| compound | unit cell, measured |
|---|---|
| BiI (C2/m) | 39.8 Å³ per atom |
| H9C4N (P21/c, 135 K) | 8.0 Å³ per atom |